compound, source, unit cell
"C6H6O3N2 (P-1, 150 K)", lab-measured, 9.87 Å³ per atom